For Cd(LuS2)2, Eg = 2.5 eV.

CdTe has a forbidden gap of approximately 1.48 eV.

Cd0.9716Zn0.0284Te exhibits a forbidden gap of 1.53 eV.

Take the forbidden gap of CsCdCeSe3 to be around 2.4 eV.

For CsCdBr3, the forbidden gap is around 4.1 eV.

Al2CdSe4 is a semiconductor with a forbidden gap of around 2.95 eV.